Laboratory data

compound & method & value [at.% Nb] \\
\hline
AlPt (P213, polycrystal): Solid solubility of Nb in PtAl on solidification: the PtAl phase takes up about 2 at.% Nb (of all atoms) in as-cast, arc-melted Pt-Al-Nb alloys. This is an approximate composition limit, not an energy or an annealed equilibrium value, and the site that Nb occupies is not stated & experiment & 2 \\